Take the band gap of BaHgSnSe4 to be approximately 1.98 eV.

For Sb2Se1.5Te1.5, Eg = 0.09 eV.

How wide is the band gap in silver bismuth selenide (AgBiSe2)? It's 0.6 eV.

Gd2SeO2's band gap is 3.6 eV.

For SnS1.62Se0.38, the band gap is approximately 1.79 eV.

Cs2HgSe2 is a semiconductor. Its band gap is about 2.9 eV.

The band gap of Na6ZnSe4 is 3.0 eV.

Germanium diselenide's band gap is about 2.5 eV.

For K2ZnSn2Se6, Eg = 1.71 eV.

What is the band gap of Pb2NbO2(SeO3)2Cl? It is around 3.67 eV.